Sr₃SbN
Energy gap: 1.15 eV

copper thiocyanate (CuSCN)
Energy gap: 3.5 eV

SrLiAl₃N₄
Energy gap: 4.7 eV

Zn0.51Ga0.49N0.49O0.51
Energy gap: 2.65 eV